formula, source, superconducting temperature [K]
"GeHfIr (Pnma, roughly, by resistivity, susceptibility and heat capacity, on a polycrystal)", measured, 5.64
Sn (I41/amd), measured, 3.72